Band gap
- Bi2BrIO2: 1.86 eV
- potassium hexabromotellurate (K2TeBr6): 2.17 eV
- CsSnCl2.7Br0.3: 2.71 eV
- mercuric bromoiodide (HgIBr): 2.7 eV
- Ag6PS5Br: 1.95 eV
- BiI0.3Br0.7: 0.2 eV
- CsCu2Br3: 3.89 eV
- BaBrI: 5.58 eV
- scandium tribromide (ScBr3): 3.5 eV
- Cs2SnCl2.57Br3.43: 3.51 eV